When PtSe2 (P-3m1, few layer, 2 layers, layered 1T, scanning tunneling spectroscopy) is measured, the band gap is 0.6 eV.
Researchers measured Tl2InGaTe4 (I4/mcm, photocurrent spectrum) and found that its band gap is 0.9 eV.